| formula | unit cell, experimental |
|---|---|
| Na2GeSe3 (P21/c) | a = 7.097 Å, b = 16.068 Å, c = 6.073 Å |
| Yb2O2S (P-3m1, powder) | a = 3.722 Å |